{"formula": "LaGaO3 (Pnma, film, 295 K): Share of a LaGaO3 film under 0.5% biaxial tensile strain on SrTiO3(001) that has the a-a-c+ octahedral rotation pattern, with the in-phase rotation axis (the long Pbnm axis) normal to the film plane; the other 6% has that axis in the plane", "source": "lab-measured", "value [% of film volume]": 94}